With a forbidden gap of approximately 3.5 eV, K2Ti6O13 is a wide-gap material.

With a forbidden gap of around 3.3 eV, Bi0.5Na0.5TiO3 is a wide-gap material.

For Nb0.1Ti0.9, the forbidden gap is zero.

Bi3TiNbO9 (Eg = 3.1 eV) is a wide-gap material.